Table 1. Band gap of some solids
Material	$E_g$ (eV)
HfNiSn	0.49
CsHf0.5W1.5O6	3.5